ZnEuGeS4 exhibits an energy gap of 2.26 eV. CsEuAsS3 is a semiconductor with an energy gap of 2.0 eV. EuAuAs is metallic, so its energy gap is 0 eV. EuAuSb has no energy gap: it is a metal. Consider Eu2MnGe2S6O, which has an energy gap of 2.34 eV. EuCuAs has no energy gap: it is a metal.